Table 7. Band gap of some solids
Material	Eg (eV)
Dy4GaSbS9	2.58
dysprosium chromite	3.28